Some typical values of the gap are 2.35 eV for Tl4PbI6, 2.86 eV for CsPbBr0.3Cl2.7, 2.3 eV for thallium lead iodide (TlPbI3) and 0.46 eV for PbGd2Te4.